MnFeCoGe
Bandgap: 0 eV

CoB
Bandgap: 0 eV

Co(IO3)2
Bandgap: 3.7 eV

BaCo2Al9
Bandgap: 0 eV